disilver dimolybdate
Band gap: 2.63 eV

C₈H₂₂N₂OBi₂I₈
Band gap: 1.91 eV

silver oxide (Ag₂O)
Band gap: 1.2 eV

Si₆O₃H₆
Band gap: 2.6 eV